Bi2O2NCN is a semiconductor with a bandgap of approximately 1.8 eV.

It takes 3.5 eV to lift an electron across the bandgap of LiTa3(Bi2O7)2.

What is the bandgap of Bi2Te2S? It is 0.22 eV.

CsBi2 is a metal (Eg = 0 eV).

For ZnBi2O6, the bandgap is 1.8 eV.

Eg(cesium nonachlorodibismuthate (Cs3Bi2Cl9)) = 3.28 eV.